Some typical values of the band gap are 0.93 eV for Cu0.75Ag0.2InTe2, 2.29 eV for Sr₂InO₃CuS, 3.98 eV for Ga1.4In0.6O3 and 1.92 eV for Ga0.90In0.10Se.